For Na₂BaSnS₄, the band gap is 3.27 eV.

The valence and conduction bands of SnS0.34Se1.66 are separated by 1.41 eV.

Cs₂CdSn₃Se₈ possesses a band gap of 2.16 eV.

PbSnS₃ (Eg = 1.05 eV) is a semiconductor.

C₁₆H₂₂Cl₆F₂N₂Sn possesses a band gap of around 4.24 eV.

The conduction band of CuCrSnSe₄ lies 0.5 eV above its valence band.